UAsSe is a metal, with no band gap. It takes around 1.23 eV to lift an electron across the band gap of silver indium selenide (AgInSe2). Cuprous selenide has a band gap of 1.2 eV. What is the band gap of AgBi(PSe3)2? It is approximately 1.4 eV. Ba3SiSe5 is a semiconductor with a band gap of 2.58 eV. Ba2MnO2Ag1.86Se2 has a band gap of 1.18 eV.